Laboratory data

compound, source, highest zone-centre phonon [cm⁻¹]
Fe2.36Ti0.64O4 (Fd-3m), experimental, 662
"ZnPS3 (C2/m, 295 K)", experimental, 578